AgIn0.95Sn0.05O2 is a semiconductor. Its band gap is 2.05 eV.

Cu₃TiO₄ is known to have a band gap of 2.15 eV.